Experimental results

compound, source, unit cell
"C10H8N2Se (P-1, 110 K)", experimental, 10.8 Å³ per atom
"KAgPSe3 (P21/c, 296 K)", experimental, "a = 8.53 Å, b = 11.25 Å, c = 20.98 Å"
Bi0.24Sb1.8S2.96 (Pnma), experimental, "a = 11.27 Å, b = 3.86 Å, c = 11.22 Å"
"Sr3GaP3 (Cmce, 200 K)", experimental, "a = 18.79 Å, b = 6.39 Å, c = 12.4 Å"